AlGe2 is metallic, so its forbidden gap is 0 eV. Ca3AlSb3 has a forbidden gap of around 0.65 eV. Al2Ru's forbidden gap is 0.3 eV. The forbidden gap of AlBMo is 0 eV, as it is metallic.